U2PtC2 is a metal, with no band gap. Y2FeC4 has no band gap: it is a metal. How wide is the band gap in C5H6ClN3O2? It's around 2.87 eV. For Cr2AlC, the band gap is zero. The band gap of CsBiC4 is 0 eV, as it is metallic. KC6 has a band gap of 0 eV. It is a metal. Nb2CCl2 is a metal (Eg = 0 eV). The valence and conduction bands of Gd2CCl2 are separated by approximately 0.39 eV. C10H8 is a wide-gap material. Its band gap is 5.0 eV. CdHgC4(SN)4 is known to have a band gap of 3.27 eV.